Band gap
- LaNi2AsN: 0 eV
- C24H56BiI9N4: 1.58 eV